RbTaGeS₅
Energy gap: 1.92 eV

RbSn₂Br₅
Energy gap: 3.08 eV

Rb₆(PS₅)(P₂S₁₀)
Energy gap: 2.3 eV

ReO₃
Energy gap: 0 eV

NbReSi
Energy gap: 0 eV

Bi₃Re₃O₁₁
Energy gap: 0 eV